La3Ge2S8I has an energy gap of around 3.1 eV. Take the energy gap of (NH4)2PtI6 to be about 1.36 eV.